Band gap
- Mg2Ge0.8Si0.2: 0.71 eV
- Ba₂MgMoO₆: 2.7 eV
- magnesium heptaboride: 1.9 eV
- magnesium tin nitride: 2.3 eV